Experimental results

| formula | band gap [eV], experimental |
|---|---|
| BiI (C2/m, roughly, a direct gap, at 80 K, by angle-resolved photoemission, on a single crystal) | 0.17 |
| CsSn2Br5 (I4/mcm, UV-vis absorption edge) | 3.2 |
| GaSe0.7Te0.3 (P63/mmc, optical absorption and photoluminescence) | 1.79 |
| Sr2ZnTeO6 (C2/m, powder, diffuse reflectance, 298 K) | 4.14 |
| GaTe (C2/m, room-temperature photoluminescence peak) | 1.65 |
| HfS2 (P-3m1, 1T layered) | 2.0 |
| Zn0.95Cr0.05O (P63mc, film, diffuse reflectance) | 3.14 |
| GaTe (C2/m, optical absorption and photoluminescence) | 1.67 |
| Pb2.9SBr1.1I3.0 (P21/m, nanostructure, monoclinic Pb3SBrI3 type, diffuse reflectance) | 2.22 |
| Zn3N2 (Ia-3, film, cubic anti-bixbyite, optical transmittance and reflectance) | 1.2 |
| ZnCd4Te5 (F-43m, optical transmission cut-on (absorption edge), 300 K) | 1.57 |
| ZrTiO4 (Pbcn, diffuse reflectance at room temperature) | 3.65 |
| In6SbP5 (F-43m, fit to optical absorption spectrum (Reihlen et al. 1990), 10 K) | 1.03 |
| LaBiSSeO (P4/nmm, polycrystal, diffuse reflectance) | 0.5 |
| AgIn0.95Sn0.05O2 (R-3m, 3-layer polytype, diffuse reflectance) | 2.05 |
| Cd0.91Zn0.09S (F-43m, film, optical transmission) | 2.51 |
| AgBiSe2 (P-3m1, at an unstated temperature) | 0.6 |
| CrSbS3 (Pnma, resistivity against temperature) | 0.9 |
| GaSe (P63mc, film, 1 layer, scanning tunnelling spectroscopy (quasiparticle gap), 77 K) | 3.5 |
| Cu0.88Ag0.1InTe2 (I-42d, powder optical absorption, 295 K) | 0.96 |
| CdS (P63mc, wurtzite, exciton reflectance) | 2.58 |
| Cu8SiSe6 (Pmn21, film, phase matching PDF 00-039-1200, photoluminescence) | 1.33 |
| ZnO (P63mc, film, 30 nm, wurtzite, UV-Vis transmittance) | 3.35 |
| Sc2O3 (Ia-3) | 6.3 |